Cd0.5Ca0.5O is a semiconductor whose band gap is 2.83 eV.

HoMnO3 has a band gap of 1.35 eV.

Ba2CaWO6 is a wide-gap material. Its band gap is 3.6 eV.

Going from BiOBr0.375I0.625 to NdInO3, the band gap rises from 1.76 eV to 4.13 eV.

Cs4HgSe4HO0.5 (Eg = 1.7 eV) is a semiconductor.

With a band gap of approximately 8.43 eV, KBe2BO3F2 is an insulator.

PtCoO2 is metallic, so its band gap is 0 eV.

Ba3(VO4)2 is known to have a band gap of about 3.8 eV.

Li2PtO3 has a band gap of 2.3 eV.